Values from experiment

As measured, TiH3CO5 (Cmce) is found to have a unit cell of a = 15.494 Å, b = 10.491 Å, c = 9.7 Å, 9.85 Å³ per atom.

As measured, TiN0.97O0.23 (Fm-3m, film) is found to have a unit cell of a = 4.239 Å.

Ca5NbN5 (C2/m) was studied experimentally, and its unit cell equals a = 11.922 Å, b = 6.878 Å, c = 8.936 Å.

As measured, GdCrO4 (I41/amd) is found to have a unit cell of a = 7.204 Å, c = 6.315 Å, 13.66 Å³ per atom.